Values from experiment

formula & method & value [meV] \\
\hline
SiC (P63mc, 4-layer polytype): Ionisation energy (level above the valence band top) of an isolated Al acceptor substituting for Si on the hexagonal site of 4H-SiC & experiment & 197.9 \\